| Crystal | Eg (eV) |
|---|---|
| rubidium molybdenyl iodate | 3.1 |
| Rb₂Cd(SeO₃)₂ | 4.75 |
| RbPb₂Br₄I | 2.94 |
| Rb₂ZrCl₄Br₂ | 3.78 |
| Rb1.54Cu0.77Ti7.23O16 | 2.35 |
| Rb₄Pb(PSe₄)₂ | 2.22 |